The gap in Hg(CNO)2 amounts to around 4.4 eV.

The gap of MnO2 (β) (0.26 eV) is narrower than that of Ca2GeGa2S6O (3.15 eV).

Another example is NaAl(MoO4)2, with a gap of 4.5 eV.